ScPdGe
Gap: 0 eV

GeS0.79Se0.21
Gap: 1.49 eV

K2EuGeSe5
Gap: 1.84 eV

Co2Ge3Te3
Gap: 0.77 eV